Ho2Al3Si2 is a metallic conductor, and has no gap.

$E_g$(HoMnO3) = 1.35 eV.

The gap of Hg0.8Cd0.2Te (0.17 eV) is narrower than that of Cs2HgSe2 (2.9 eV).

The accepted value for the gap of Cd0.277Hg0.723Te is approximately 0.2 eV.

With a gap of around 2.2 eV, HgO is a semiconductor.